| Compound | Bandgap (eV) |
|---|---|
| SrLaCuS3 | 1.86 |
| P2Pd3S8 | 2.12 |
| CdS (wurtzite) | 2.42 |
| CsInSnS4 | 2.92 |
| C10H4N4S4 | 2.61 |
| SnS1.4Se0.6 | 1.65 |